{"formula": "NaScSi2O6 (C2/c)", "source": "lab-measured", "unit cell": "11.38 Å³ per atom"}
{"formula": "BaCoSiO4 (P63, powder)", "source": "lab-measured", "unit cell": "a = 9.123 Å, c = 8.682 Å"}
{"formula": "CI4 (I-42m, powder, 298 K)", "source": "lab-measured", "unit cell": "a = 6.42 Å, c = 9.576 Å"}
{"formula": "EuGePt (P213)", "source": "lab-measured", "unit cell": "a = 6.551 Å, 23.43 Å³ per atom"}